Band gap
- CeBe₁₃: 0 eV
- CeInCu₂: 0 eV
- CeV₂BiO₈: 1.69 eV
- CePd₂Al₃: 0 eV